Band gap
- MgDy2S4: 2.38 eV
- Bi0.6Dy0.4VO4: 2.62 eV
- Dy3GaS6: 2.8 eV
- CdEr2S4: 1.8 eV
- ErIr4B4: 0 eV
- EuErCuSe3: 1.79 eV